BaSrInO3F's bandgap is about 4.08 eV.

ThNF has a wider bandgap (3.0 eV) than CeSF (2.08 eV).

$E_g$(KF) = 10.8 eV.